For AgLu(MoO₄)₂, Eg = 3.08 eV.

What is the forbidden gap of Ge₁₀Lu₅Rh₄? It has none, as it is a metal.

Li₄MgGe₂S₇ is a wide-gap material whose forbidden gap is about 4.12 eV.

Take the forbidden gap of LiLaMgWO₆ to be 3.7 eV.

The forbidden gap in lithium manganese(III,IV) oxide (LiMn₂O₄) amounts to 1.2 eV.

Lithium nickel phosphate (LiNiPO₄) is an insulator whose forbidden gap is approximately 5.1 eV.

Dilithium oxide (Li₂O) is an insulator with a forbidden gap of about 8.0 eV.

Li₃CuO₃'s forbidden gap is 0.88 eV.

LiMgP is a semiconductor. Its forbidden gap is 2.43 eV.

For LiCdP, the forbidden gap is 1.3 eV.